Gap
- Hg3Zr: 0 eV
- K2HgSnSe4: 2.01 eV
- HgMg3: 0 eV
- CsHgBr3: 3.0 eV
- Cs2Hg3S4: 2.81 eV
- Cu2HgSnSe4: 0.17 eV